How wide is the band gap in Ag2S (monoclinic)? It's about 1.0 eV. KAgTeS3 is known to have a band gap of 2.4 eV. Ba2CoO2Ag2Se2 is known to have a band gap of 1.49 eV. The accepted value for the band gap of AgAsSe2 is 0.9 eV.